ZrGe
Band gap: 0 eV

ZrCo2Zn20
Band gap: 0 eV

BaZr0.92Fe0.08O3
Band gap: 3.2 eV

Zr2Ir
Band gap: 0 eV

ZrS3
Band gap: 2.1 eV

Tc2Zr
Band gap: 0 eV

Zr3Bi
Band gap: 0 eV

OsZrP
Band gap: 0 eV

KZrCuSe3
Band gap: 0.9 eV

Ba3Zr2S7
Band gap: 1.28 eV